Band gap
- copper(I) ferrite: 1.5 eV
- LiCu3TiTe4: 1.34 eV
- KThCuS3: 2.95 eV
- Cu3AsS3: 1.0 eV